formula, source, unit cell
Mn1.5Fe0.5AlB2 (Cmmm), experimental, "a = 2.926 Å, b = 11.037 Å, c = 2.9 Å"
"Ba2GaP4HO14 (P-1, 295 K)", experimental, 12.57 Å³ per atom
NbBiO4 (P-1), experimental, "a = 5.538 Å, b = 7.618 Å, c = 7.932 Å"
"CrBiO3 (C2/c, 130 K)", experimental, 11.79 Å³ per atom